Laboratory data

[measured] CdH7C3NO6 (Pna21, 293 K): unit cell = a = 6.989 Å, b = 9.49 Å, c = 10.834 Å, 9.98 Å³ per atom